WP is a metal, with no energy gap. CsTaWO6 (Eg = 3.5 eV) is a wide-gap material.